Another example is lanthanum dititanate (La2Ti2O7), with an energy gap of approximately 3.8 eV.

IrTi is metallic, so its energy gap is 0 eV.

La5Ti2AgS5O7 is characterized by an energy gap of 2.2 eV.

TiSnO3 and magnesium dititanate (MgTi2O5) have energy gaps of 1.82 and 3.6 eV, respectively.

Co0.3333TiS2 is metallic, so its energy gap is 0 eV.